Reported measurements

[lab-measured] InAs (F-43m, film): Relative change of the relaxed lattice constant, (a doped - a undoped)/a, of as-grown carbon-doped InAs (negative is contraction), attributed mainly to C on As sites and C-H complexes; total carbon roughly 3.5e19 cm-3, by uncalibrated SIMS on another layer grown at the same temperature: value = -5.7 1e-4